Reported measurements

| compound | linear thermal expansion coefficient [10⁻⁶/K], experimental |
|---|---|
| Bi2MoO6 (Pca21, powder, along b, 298 K) | 6.8 |